With a band gap of around 4.9 eV, BeGeN₂ is a wide-gap material. TiBe₂ has a band gap of 0 eV. It is a metal. The valence and conduction bands of BeTe are separated by about 2.8 eV. ZrBe₁₃ is metallic, so its band gap is 0 eV.